Gap
- Ru2Th: 0 eV
- Ge13Lu3Ru4: 0 eV
- ruthenium tetraphosphide: 0.38 eV
- RuSi0.5Ge0.5: 0.2 eV